TbB12 is a metallic conductor, and has no bandgap.

MoC0.5B0.5 is a metal, with no bandgap.

Going from Ga0.995B0.005Se to Ca2BN2Cl, the bandgap rises from 1.96 eV to 3.99 eV.

B2O3 exhibits a bandgap of around 9.0 eV.

Mn2B is a metallic conductor, and has no bandgap.